Experimental results

- Pd (Fm-3m): Total ferromagnetic saturation moment per Co atom, including the moment induced on Pd, in Pd with 40 at.% Co: value (experimental) 2.8 muB per Co atom
- W (Im-3m): Paramagnetic 'effective' moment per Co atom (gS) dissolved in bcc W at 0.53 and 1.05 at.% Co, from the Curie constant of the susceptibility (uncertainty 0.10); a local moment, not an ordered one: value (experimental) 1.79 muB per Co atom
- Co2B (I4/mcm): Ordered moment per Co atom in ferromagnetic Co2B, from the measured magnetization: value (experimental) 0.8 muB per Co atom